The band gap in EuSe amounts to 1.8 eV. Eu2O3 is a wide-gap material with a band gap of 4.3 eV. Another example is Ga0.999Eu0.001N, with a band gap of about 3.39 eV. EuCuAs has a band gap of 0 eV. It is a metal. What is the band gap of EuFe2P2? It has none, as it is a metal. Another example is EuO, with a band gap of 1.12 eV.